Experimental results

formula	unit cell (experimental)
K3Sm(VO4)2 (P21/m, 299 K)	a = 7.534 Å, b = 5.909 Å, c = 9.864 Å